Consider rhodium diselenide (RhSe2), which has a bandgap of approximately 0.6 eV.

Copper cadmium tin selenide and Li5GaSe4 have bandgaps of 0.94 and 3.2 eV, respectively.

For cadmium phosphorus triselenide (Cd2P2Se6), Eg = 2.28 eV.